Zn0.59Be0.41Se
Band gap: 3.64 eV

Eu3Ag2Ge2Se8
Band gap: 2.0 eV

RbCuZrSe3
Band gap: 0.95 eV

manganese monoselenide (MnSe)
Band gap: 2.5 eV